PrZnAsO is characterized by a band gap of 1.9 eV.

SrRu2As2 is metallic, so its band gap is 0 eV.

AsI3 has a 2.08 eV band gap.

CaRbFe4As4 is a metallic conductor, and has no band gap.

PtAs2 is a semiconductor with a band gap of 0.5 eV.

For Sn4As3, the band gap is zero.